CrSBr
Energy gap: 1.5 eV

Cs₂TiI₂Br₄
Energy gap: 1.38 eV

HgIBr
Energy gap: 2.7 eV

Cs₂Sn₂IBr₅
Energy gap: 1.71 eV